CsSnBr3 (Pm-3m, powder, cubic perovskite, 300 K) was studied experimentally, and its unit cell equals a = 5.803 Å. As measured, Ti4CoBi2 (I4/mcm) is found to have a unit cell of c = 4.882 Å. MgFe4NiO8 (Fd-3m, 300 K) was studied experimentally, and its unit cell equals a = 8.335 Å. As measured, Co3C (Pnma) is found to have a unit cell of a = 4.993 Å, b = 6.707 Å, c = 4.444 Å. As measured, Zn0.975Na0.025O (P63mc, doped, wurtzite) is found to have a unit cell of c = 5.21 Å. Ti0.96Sc1.02Al6.02 (Pm-3m) was studied experimentally, and its unit cell equals a = 4.036 Å. BaSiF6 (R-3m) was studied experimentally, and its unit cell equals a = 7.168 Å, c = 6.994 Å, 12.97 Å³ per atom. Tb5Pd2In4 (Pbam, polycrystal, 295 K) was studied experimentally, and its unit cell equals c = 3.647 Å. As measured, Cu2GeS1.2Se1.8 (Imm2) is found to have a unit cell of a = 3.883 Å, b = 11.626 Å. As measured, Y0.5Sc0.5PO4 (I41/amd, xenotime (zircon-type) tetragonal, 300 K) is found to have a unit cell of a = 6.746 Å, c = 5.911 Å. Ho2Zr2O7 (Fm-3m) was studied experimentally, and its unit cell equals a = 5.216 Å. As measured, B5H6C2 (P21/c, 120 K) is found to have a unit cell of 9.74 Å³ per atom. As measured, KO3 (I4/mcm, 248 K) is found to have a unit cell of c = 7.164 Å. As measured, ErFe4B (P6/mmm) is found to have a unit cell of a = 5.033 Å, c = 6.985 Å, 12.77 Å³ per atom. As measured, Be2BHO4 (Pbca) is found to have a unit cell of a = 4.434 Å, b = 9.754 Å, c = 12.231 Å, 8.27 Å³ per atom. Y11Ni4In9 (Cmmm, polycrystal) was studied experimentally, and its unit cell equals a = 14.327 Å.